Some typical values of the band gap are 0 eV for Ti75Ta25, 3.34 eV for Pb2TiOF(SeO3)2Cl, 0.1 eV for Hf0.3Ti0.7Se2, 0 eV for titanium diboride (TiB2), 3.18 eV for Ti0.993V0.007O2 and 3.22 eV for BTO (BaTiO3).